Some typical values of the gap are 2.2 eV for NaK3Sn3Se8, 8.7 eV for sodium chloride (NaCl), 3.1 eV for Na2ZnSnS4 and 2.23 eV for NaAsS2.